The accepted value for the band gap of Cs2KBiCl6 is around 3.35 eV.

Cs3Bi2I6Cl3 is known to have a band gap of 2.07 eV.

For Li3Bi, Eg = 0.7 eV.

For Bi2InTaO7, Eg = 2.81 eV.